$E_g$(Ag2In2GeSe6) = 1.55 eV. It takes 2.3 eV to lift an electron across the gap of Al0.9In1.1Se3.